Table 7. Bandgap of some solids
Material	Eg (eV)
Ti	0
Ti4Ir2O	0
TiGa3	0
Y4Ti(SeO)4	0.32
Ti3GaO	0
TiCo	0